The forbidden gap of Na2SrSiS4 is around 3.87 eV. Eg(Ag6PS5Cl) = 2.01 eV. Pb5Sb8S17 is known to have a forbidden gap of around 1.5 eV. Take the forbidden gap of Er3GaS6 to be approximately 3.08 eV. NaZrCuS3 is a semiconductor. Its forbidden gap is 1.4 eV. The accepted value for the forbidden gap of CsCuTeS3 is 2.15 eV. ZnCe6Si2S14 is characterized by a forbidden gap of 1.8 eV. Eu2MnGe2S6O possesses a forbidden gap of approximately 2.34 eV. LaS1.86Se0.14 exhibits a forbidden gap of 2.5 eV. The forbidden gap in SrCdGeS4 amounts to around 2.6 eV.